The accepted value for the band gap of Ho3GaS6 is 3.03 eV. Eg(holmium orthoferrite (HoFeO3)) = 2.07 eV.